[measured] BaGe7P12 (R-3, powder): unit cell = c = 9.25 Å
[measured] Ce0.8Nd0.2O1.9 (Fm-3m, 293 K): unit cell = a = 5.45 Å
[measured] NiAu2F8 (P21/c): unit cell = 13.9 Å³ per atom
[measured] NdPtCd (P-62m, powder): unit cell = a = 7.61 Å
[measured] MoSe2 (P63/mmc): unit cell = a = 3.29 Å, c = 12.94 Å
[measured] Pt (Fm-3m, nanostructure): unit cell = a = 3.91 Å
[measured] TiH8N2F6 (P-3m1): unit cell = a = 5.92 Å, c = 4.7 Å, 8.4 Å³ per atom
[measured] YB4 (P4/mbm): unit cell = a = 7.11 Å, c = 4.02 Å
[measured] Ce(OH)3 (P63/m): unit cell = a = 6.49 Å, c = 3.81 Å
[measured] VB2 (P6/mmm, polycrystal): unit cell = a = 2.99 Å, c = 3.05 Å
[measured] CoBW (Pnma): unit cell = a = 5.75 Å, b = 3.2 Å, c = 6.65 Å, 10.2 Å³ per atom
[measured] CaCu5 (P6/mmm): unit cell = a = 5.08 Å, c = 4.08 Å
[measured] MgF2 (P42/mnm, powder, rutile, tetragonal, 300 K): unit cell = a = 4.62 Å, c = 3.05 Å
[measured] La0.65Pb0.35MnO3 (R-3c, 295 K): unit cell = a = 5.53 Å, c = 13.4 Å
[measured] NaMgF3 (Pnma, 225 K): unit cell = a = 5.48 Å, b = 7.66 Å, c = 5.35 Å, 11.2 Å³ per atom
[measured] Ce8Sb2S15 (I41cd, 293 K): unit cell = a = 15.79 Å, c = 19.8 Å, 24.7 Å³ per atom